Values from experiment

[lab-measured] Sr0.6Ca0.4FeO2 (P4/mmm): unit cell = a = 3.958 Å, c = 3.38 Å
[lab-measured] Ba(ZnSn)2 (P4/nmm): unit cell = a = 4.746 Å, c = 11.33 Å
[lab-measured] CH5NO2 (Pc, 200 K): unit cell = a = 3.775 Å, b = 4.674 Å, c = 9.095 Å
[lab-measured] K2IrCl6 (Fm-3m): unit cell = a = 9.762 Å
[lab-measured] CaCu3Ti4O12 (Im-3, ceramic, body-centred cubic CCTO structure): unit cell = a = 7.393 Å
[lab-measured] C6H3O4N2I (C2/c, 213 K): unit cell = 13.21 Å³ per atom
[lab-measured] Bi4Se3 (R-3m): unit cell = a = 4.27 Å, c = 40 Å, 30.08 Å³ per atom
[lab-measured] ScV6Sn6 (P6/mmm, 295 K): unit cell = a = 5.474 Å, c = 9.199 Å
[lab-measured] KHCS2O4F2 (P21/c, 294 K): unit cell = 14.41 Å³ per atom
[lab-measured] AlH6ClO4 (C2/c, 296 K): unit cell = 10.30 Å³ per atom
[lab-measured] Pt5InAs (P4/mmm, powder): unit cell = a = 3.998 Å, c = 7.06 Å
[lab-measured] BaEu2CuO5 (P4/mbm, powder, 295 K): unit cell = a = 6.605 Å, c = 5.79 Å
[lab-measured] HC (Pbca, 150 K): unit cell = a = 6.914 Å, b = 7.476 Å, c = 9.563 Å, 10.30 Å³ per atom
[lab-measured] Ba(CuTe)2 (Pnma, powder): unit cell = a = 10.124 Å, b = 4.458 Å, c = 11.464 Å
[lab-measured] Ga2O3 (R-3c, powder): unit cell = a = 4.982 Å, c = 13.433 Å
[lab-measured] H3C5SBrN2 (P21/c, 100 K): unit cell = 13.05 Å³ per atom
[lab-measured] MgWO4 (P2/c, 293 K): unit cell = c = 4.927 Å
[lab-measured] CaBiCO4F (Pcca): unit cell = a = 5.364 Å, b = 13.577 Å, c = 5.364 Å, 12.21 Å³ per atom
[lab-measured] Ba3SiI2 (Fddd): unit cell = a = 10.057 Å, b = 14.064 Å, c = 29.526 Å, 43.50 Å³ per atom
[lab-measured] H17PtC6N3Cl2O5 (P-1, 100 K): unit cell = 9.90 Å³ per atom
[lab-measured] CoAs2 (P21/c, powder): unit cell = a = 5.911 Å, b = 5.868 Å, c = 5.959 Å
[lab-measured] AgH5C4N2 (P21/c, 293 K): unit cell = 8.31 Å³ per atom
[lab-measured] C3H3Br (P-1, 190 K): unit cell = 12.06 Å³ per atom
[lab-measured] NbCu3Se4 (P-43m): unit cell = a = 5.638 Å